Laboratory data

[lab-measured] Zn0.95Mn0.05O (P63mc, doped, wurtzite): unit cell = a = 3.28 Å, c = 5.25 Å
[lab-measured] CaCu3Ru4O12 (Im-3): unit cell = a = 7.43 Å, 10.2 Å³ per atom